| Compound | Band gap (eV) |
|---|---|
| Cu3AsSe4 (I-42m) | 0.88 |
| Ba2Cd2Cu2S5 | 2.21 |
| RbCu2VS4 | 1.45 |
| CuSbSe2 | 1.1 |
| CuSe2Cl | 1.45 |
| CuPS3 | 2.2 |